Values from experiment

## BiSI (Pnma, film)
Measured results
highest zone-centre phonon: 284 cm⁻¹

## C28H18N2O2 (P21/c, powder)
Measured results
highest zone-centre phonon: 3376 cm⁻¹

## K0.11H0.15MnO2.05 (I4/m, nanostructure)
Measured results
highest zone-centre phonon: 753 cm⁻¹

## Si (Fd-3m, diamond cubic)
Measured results
highest zone-centre phonon: 520 cm⁻¹

## TmPO4 (I41/amd, 295 K)
Measured results
highest zone-centre phonon: 1061 cm⁻¹

## KAg(CN)2 (P-31c, 295 K)
Measured results
highest zone-centre phonon: 2159 cm⁻¹

## BiMnO3 (C2/c, at 300 K, by Raman spectroscopy, on a single crystal)
Measured results
highest zone-centre phonon: 637 cm⁻¹

## Ti(CoO2)2 (Fd-3m)
Measured results
highest zone-centre phonon: 701.8 cm⁻¹

## BaTiS3 (P63/mmc)
Measured results
highest zone-centre phonon: 380 cm⁻¹

## HgCl (I4/mmm)
Measured results
highest zone-centre phonon: 275 cm⁻¹

## FeSb2 (Pnnm, orthorhombic Pnnm, 5 K)
Measured results
highest zone-centre phonon: 276.9 cm⁻¹

## LiNH2 (I-4, powder)
Measured results
highest zone-centre phonon: 3310 cm⁻¹

## FeCr2O4 (Fd-3m)
Measured results
highest zone-centre phonon: 674 cm⁻¹

## CaC6 (R-3m, rhombohedral stage-1 intercalation compound, 5 K)
Measured results
highest zone-centre phonon: 1508 cm⁻¹

## BN (P63/mmc, hexagonal, AA' stacking)
Measured results
highest zone-centre phonon: 1367 cm⁻¹

## CuCrO2 (R-3m, 3-layer polytype, powder)
Measured results
highest zone-centre phonon: 702.7 cm⁻¹

## Ca2MgWO6 (P21/c, powder)
Measured results
highest zone-centre phonon: 836 cm⁻¹

## GaTe (C2/m, monoclinic)
Measured results
highest zone-centre phonon: 283.8 cm⁻¹

## Ag3SbS3 (R3c, powder, 77 K)
Measured results
highest zone-centre phonon: 322 cm⁻¹

## C6F4O2 (P21/c, powder)
Measured results
highest zone-centre phonon: 1700 cm⁻¹